Laboratory data

In the laboratory, CaSi2 (R-3m, 6-layer polytype, 295 K) shows a resistivity of 63 μΩ cm.